| Crystal | Bandgap (eV) |
|---|---|
| BaAu2S2 | 2.49 |
| UAu2Si2 | 0 |
| LaAuSb2 | 0 |
| V3Au | 0 |
| Au0.5Pt0.5 | 0 |
| ThOs3B2 | 0 |